| Compound | $E_g$ (eV) |
|---|---|
| Na2Ca2(CO3)3 | 6.05 |
| Na3Sb | 1.1 |
| Na0.35K0.65AsSe2 | 2.01 |
| NaCl | 8.7 |